[measured] BaCoF4 (Cmc21, film, 100 nm, 5 K): Remanent weak-ferromagnetic (canted) net moment at 5 K, field in plane, of a BaCoF4 film under anisotropic epitaxial strain in the (010) plane, not (001): c stretched by 1.4%, a compressed by 0.2%, out-of-plane b shortened by 0.5%. Unstrained bulk is a collinear antiferromagnet with no net moment. Approximate: the same paper's conclusion gives 0.03 muB per formula unit as the largest measured moment: value = 0.05 muB per formula unit
[measured] CrSb (P63/mmc, film): Ferromagnetic moment per formula unit of CrSb grown in the zinc-blende structure instead of the NiAs type: lower end of the measured range of 3 to 5 muB: value = 3 muB per formula unit
[measured] Sr2CrReO6 (Fm-3m, film, 200 K): Net in-plane magnetisation at 200 K and 3.5 T (largely but not fully saturated) at 0.17% tensile (001) biaxial strain, the nominally relaxed reference of a strain series: value = 0.79 muB per formula unit
[measured] VCoSb (F-43m): Saturation moment per formula unit of ferromagnetic VCoSb, at 0 K: value = 0.18 muB per formula unit
[measured] Sr2FeMoO6 (I4/m, film): Rise in the saturation moment per formula unit of Sr2FeMoO6 films on SrTiO3(001) as the thickness grows from 50 to 160 nm and the in-plane compression relaxes from 0.79% to about 0.3% (positive means the thicker film has the larger moment): value = 1 muB per formula unit
[measured] V2CoO4 (Fd-3m): Net spin plus orbital moment per formula unit of Co1.21V1.79O4 (Co on 10.5% of V sites, the antisite Co found to be non-magnetic low-spin Co3+), from XMCD in 0.5 T; positive along the field and the tetrahedral Co moment; uncertainty 0.27: value = 1.48 muB per formula unit
[measured] Mn2GaCo (F-43m, film): Total magnetic moment of a Mn2CoGa (001) film under small biaxial tensile strain (expanded in plane; out-of-plane lattice parameter 5.81 Å against 5.86 Å in bulk). It is very close to the unstrained bulk value and does not change significantly between 5 K and room temperature: value = 1.95 muB per formula unit
[measured] YCo4B (P6/mmm): Saturation moment of ferromagnetic YCo4B (Co spins parallel), per formula unit of four Co atoms: value = 3 muB per formula unit